Values from experiment

## Cs5Sb8 (P21/c)
Experimental results
unit cell: 43.21 Å³ per atom

## Ni0.6Mn0.4Al (Pm-3m)
Experimental results
unit cell: a = 2.916 Å